Table 2. Band gap of some solids
Material	E_g (eV)
plutonium (Pu)	0
Rb2LiVO4	3.8
Rb2SnBr3Cl3	3.14
rubidium iodate (RbIO3)	4.0
RbCuTeS3	1.95
RbPbCO3F	4.1
rubidium hydride (RbH)	4.91
RbBiS2	1.36
RbHfCuSe3	1.2
Rb7Sb3Cl16	3.27